With a band gap of 8.1 eV, AlPO4 is an insulator. Cu2PHO5 possesses a band gap of about 3.2 eV. ZnSnP2 (chalcopyrite) has a band gap of about 1.66 eV. For PrOs4P12, the band gap is zero. CeFe4P12 exhibits a band gap of 0.13 eV. PdP2 and ZnP2 (P41212) have band gaps of 0.65 and 2.21 eV, respectively. It takes about 1.3 eV to lift an electron across the band gap of LiCdP. Ag5P(S2Cl)2 is a semiconductor. Its band gap is 2.71 eV. RuP4's band gap is around 0.38 eV.